MgBi2O6 possesses an energy gap of approximately 1.8 eV.

For zinc orthosilicate, the energy gap is 5.4 eV.

Ba8Al2IrO14 is known to have an energy gap of approximately 0.7 eV.

With an energy gap of approximately 4.2 eV, Ba2ScSbO6 is a wide-gap material.

PrMnO3 and ferric titanate (Fe2TiO5) have energy gaps of 1.0 and 2.2 eV, respectively.

MnO2 (β) is a narrow-gap material. Its energy gap is 0.26 eV.

Take the energy gap of lanthanum titanium trioxide to be 0.2 eV.

What is the energy gap of barium borate? It is 6.2 eV.

For KSrCO3F, Eg = 6.36 eV.